Some typical values of the band-gap energy are 3.14 eV for sodium nitrite (NaNO₂), 5.0 eV for Mg₂PN₃, 0 eV for Ti₂AlN and 4.16 eV for CaSiN₂ (orthorhombic).